LaTmS3 is a semiconductor with a band gap of 1.6 eV.

What is the band gap of LaSi5? It has none, as it is a metal.

Dilanthanum tritelluride (Eg = 1.4 eV) is a semiconductor.

For LaIr5, the band gap is zero.

Going from Ba3LaNb3O12 to lanthanum scandate, the band gap rises from 4.07 eV to 6.0 eV.

With a band gap of approximately 3.67 eV, La4Ge3S6O6 is a wide-gap material.

Take the band gap of lanthanum rhodium oxide to be 1.6 eV.

LaNi9Si4 is metallic, so its band gap is 0 eV.

The conduction band of lanthanum copper oxytelluride lies 2.31 eV above its valence band.